ZnSc2S2.8Se1.2's forbidden gap is 1.83 eV. E_g(Sr2SnSe3F2) = 2.24 eV. In4SnSe4 is a semiconductor whose forbidden gap is about 1.6 eV. The forbidden gap in RbSmGeSe4 amounts to 2.2 eV. LiMo6Se8 has no forbidden gap: it is a metal. MnSe has a forbidden gap of around 2.5 eV. Cu2BaSnSe4 is characterized by a forbidden gap of 1.72 eV. For Cs6Sn2Se4(PSe5)2, E_g = 2.09 eV. CuGa0.25In0.75Se2 exhibits a forbidden gap of around 1.13 eV. The accepted value for the forbidden gap of Y4O4Se2.83 is around 1.28 eV.